Reported measurements

- Se (P3121, nanostructure): Increase (blue shift) of the E2 chain-stretching Raman mode (233 cm-1) of trigonal Se per 1% of uniaxial, not biaxial, compressive strain along the c axis (the chains), for compression up to about 0.9%; a positive value means the frequency rises under compression: value (measured) 1.15 cm-1 per % strain
- BN (P-6m2, nanostructure, 60 layers): Shift of the in-plane E2g Raman mode (fitted as one peak) of a 20 nm h-BN sheet (about 60 layers) per 1% of in-plane uniaxial tensile strain applied to its substrate, linear up to about 0.2%; negative means softening under tension. Strain transfer falls with thickness; strain axis not indexed to the lattice: value (measured) -7.7 cm-1 per % strain
- InSe (P-6m2, film, 20 nm): Shift of the A1'(1) Raman mode near 113 cm-1 per 1% of biaxial tensile strain in the (0001) plane, over 0 to 0.48% (negative means softening): value (measured) -1.48 cm-1 per % strain
- InSe (P-6m2, film, 20 nm): Shift of the highest first-order Raman mode, near 226 cm-1, per 1% of biaxial tensile strain in the (0001) plane, over 0 to 0.48% (negative means softening): value (measured) -5.77 cm-1 per % strain